[measured] ZrS3 (P21/m, along a): hole mass = 0.49 m_e
[measured] Bi2Te3 (R-3m, rhombohedral, quintuple-layer structure, in the basal plane): hole mass = 0.08 m_e
[measured] GaAs (F-43m, heavy holes): hole mass = 0.395 m_e
[measured] Al2(FeSi)3 (P-1, polycrystal, 300 K): hole mass = 0.7 m_e
[measured] Te (P3221, in the basal plane): hole mass = 0.115 m_e
[measured] CdHg4Te5 (F-43m, heavy holes): hole mass = 0.7 m_e
[measured] Tl3SbS3 (R3m, heavy holes, 10 K): hole mass = 0.88 m_e
[measured] P (Cmce, orthorhombic black phosphorus, along a): hole mass = -0.648 m_e